LaNiO3 is metallic, so its band gap is 0 eV. For Ba3GeO, $E_g$ = 0.58 eV.